Experimental results

- LaNiO3 (R-3c): Ni fraction x in LaNi(x)Ti(1-x)O3 below which Ti substitution turns the rhombohedral R-3c perovskite into the orthorhombic Pbnm one (that is, with more than 20% of the Ni replaced by Ti): value (experimental) 0.8 Ni fraction of B sites